The bandgap is 2.62 eV in Cs₂SnI₂Cl₂, against 2.3 eV in CsSn0.28Ge0.72Br3. Take the bandgap of Ba₃SnSb₂Se₈ to be 0.97 eV. What is the bandgap of TiNi₂Sn? It has none, as it is a metal.